The band gap of LaS0.813Se0.187F is about 2.53 eV. The conduction band of Cs2Ag2SnS4 lies 2.72 eV above its valence band.